Take the band gap of ScCuS2 to be 2.05 eV.

The accepted value for the band gap of BiCuTeO is 0.4 eV.

Take the band gap of Hf3Co(CuS4)2 to be around 0.22 eV.

How wide is the band gap in Cu2GeS0.6Se2.4? It's 1.07 eV.